Eg(Cd0.2595Hg0.7405Te) = 0.16 eV.

With a band gap of approximately 2.5 eV, Zn0.07Cd0.93S is a semiconductor.

Cd4SiS6 is a semiconductor whose band gap is 2.75 eV.

What is the band gap of ZnCd2Se3? It is 1.99 eV.